The band gap is 3.9 eV for KPb2C2O6F and 3.49 eV for Pb2Se2O7.